{"formula": "Mn2AlB2 (Cmmm, 5 K): Saturation magnetization at 5 K, averaged per Mn or Fe atom, with 79% of the Mn in Mn2AlB2 replaced by Fe", "source": "measured", "value [muB per metal atom]": 0.93}